Values from experiment

compound, source, unit cell
Ga4Ni3 (Ia-3d), experimental, "a = 11.411 Å, 13.27 Å³ per atom"
AlO2 (Pnma), experimental, "a = 9.44 Å, b = 2.84 Å, c = 4.42 Å, 9.87 Å³ per atom"